The valence and conduction bands of B4.3C are separated by around 2.09 eV. CH4N2O is an insulator whose bandgap is approximately 6.18 eV. Take the bandgap of Bi2O2NCN to be 1.8 eV. Another example is RbPbCO3F, with a bandgap of approximately 4.1 eV.